Te2Pd has no bandgap: it is a metal. Cu3Pd is a metallic conductor, and has no bandgap. For PdSbSe, the bandgap is zero. La3Pd5Si has a bandgap of 0 eV. It is a metal. Pd3Bi2Se2 is a metallic conductor, and has no bandgap. What is the bandgap of Ta2PdSe6? It has none, as it is a metal.